| Crystal | $E_g$ (eV) |
|---|---|
| BiS2 | 1.1 |
| Bi2O2(BO2(OH)) | 2.85 |
| Bi2Pd | 0 |
| Bi2Pb | 0 |